Q: What elastic constant C35 has been measured for Ga2O3 (C2/m)?
A: 0.97 GPa.